The conduction band of Cu0.2Ag0.8InTe2 lies approximately 0.93 eV above its valence band. AgIn5Se8 has a band gap of 1.1 eV. Al2Ag2Bi2S3Cl8 has a 2.2 eV band gap. K2Ag2GeSe4 is a semiconductor. Its band gap is around 2.0 eV. Ag2BaSnS4 (E_g = 1.88 eV) is a semiconductor. Silver tetrathiophosphate has a band gap of 2.43 eV.